Some typical values of the energy gap are 1.65 eV for GaP0.2As0.8, 2.02 eV for Ba2As2S5, 0 eV for ZrRuAs and 2.07 eV for RbSnAsS5.